Table 3. Energy gap of some solids
Material	E_g (eV)
CdSiO3	5.1
Cu1.95Zn1.00Ge0.37Si0.64Se4	1.78